| Material | Bandgap (eV) |
|---|---|
| TmSbPd | 0.09 |
| LaPd₂As₂ | 0 |
| UPd₂Al₃ | 0 |
| PdGa₅ | 0 |